The bandgap is 0 eV for CePd₂Si₂, 3.75 eV for BaGa₂SiS₆, 0 eV for VSi₂ and 9.0 eV for SiO₂.